What is the bandgap of VAs? It has none, as it is a metal. Sr2V2Se3O13's bandgap is 2.96 eV. V2O5 possesses a bandgap of around 2.24 eV. CuV2S4 has a bandgap of 0 eV. It is a metal. The valence and conduction bands of GaV4Se8 are separated by approximately 0.17 eV. ScV0.2P0.8O4's bandgap is approximately 4.18 eV. V3Sb is a metal, with no bandgap. Sr4V2(Se2O7)3 possesses a bandgap of around 2.66 eV. V2GeC has a bandgap of 0 eV. It is a metal. What is the bandgap of Lu0.5Dy0.5VO4? It is 3.64 eV.